For Hg2Ta2O7, the band gap is approximately 1.8 eV.

The accepted value for the band gap of Pr0.5Sr0.5MnO3 is about 0.3 eV.

The band gap in Bi4MoWO12 amounts to 2.59 eV.

It takes 4.0 eV to lift an electron across the band gap of Ta2O5.

NdVO4 (zircon) exhibits a band gap of 3.72 eV.

Another example is K3Ta3Si2O13, with a band gap of approximately 4.1 eV.

Bi12O15Cl6 is known to have a band gap of approximately 2.54 eV.

How wide is the band gap in ZnV2O6? It's 2.09 eV.

The valence and conduction bands of Li3CuO3 are separated by about 0.88 eV.

CsZn0.25W1.75O6 is a wide-gap material. Its band gap is about 3.5 eV.